Some typical values of the bandgap are 1.3 eV for BiRhO₃, 1.76 eV for BiOBr0.375I0.625, 3.0 eV for Bi₂W₂O₉, 0 eV for Bi₃In₅, 0.38 eV for bismuth tellurium iodide (BiTeI) and 0 eV for Ti₃Bi.